| Crystal | Band gap (eV) |
|---|---|
| CsAgPSe3 | 2.55 |
| Cs2KBiCl6 | 3.35 |